Ru2Sc has no band gap: it is a metal. NbRuSi is a metallic conductor, and has no band gap. The accepted value for the band gap of lithium ruthenate is 0.11 eV. What is the band gap of Ru2UZn20? It has none, as it is a metal. For ruthenium monosilicide, Eg = 0.26 eV. The band gap of Cr3Ru is 0 eV, as it is metallic.